Gap
- KCa2Nb3O10: 3.5 eV
- CaSi2: 0 eV
- Ba2CaWO6: 3.6 eV
- CaS: 4.4 eV
- Ca3PbN: 0 eV
- CaAl2Si2: 0 eV
- Ca2Ge7O16: 5.5 eV
- Ca2Nb2O7: 4.3 eV
- CaCuO2: 1.5 eV
- Ca2MgSi2O7: 7.0 eV